[measured] Pd2.036Au1.260Sn0.704 (Pm-3m): unit cell = a = 4.008 Å